CsPbBr2.4Cl0.6
Band gap: 2.41 eV

CsPb2Cl1.77Br3.23
Band gap: 3.91 eV

Cs2SnI5.28Cl0.72
Band gap: 1.38 eV

RbGeCl3
Band gap: 3.9 eV

HgCl2
Band gap: 4.4 eV

CsEuCl3
Band gap: 2.91 eV